Band gap
- SrY2S4: 3.1 eV
- SrBi2Nb2O9: 3.43 eV
- Sr2IrO4: 0.62 eV
- SrSn4: 0 eV
- Sr2ZnTeO6: 4.14 eV
- Sr0.95La0.05TiO3: 3.02 eV